Some typical values of the band gap are 2.81 eV for Cs2Hg3S4, 2.41 eV for CsZnYSe3, 2.67 eV for Cs3Bi2Br6.75Cl2.25, 3.7 eV for Cs2LiVO4, 2.15 eV for CsCuTeS3, 3.65 eV for Cs2NaYI6, 3.5 eV for CsTaWO6, 3.55 eV for Cs2SnCl2.68Br3.32, 3.1 eV for cesium metavanadate (CsVO3) and 2.0 eV for CuSe3Br.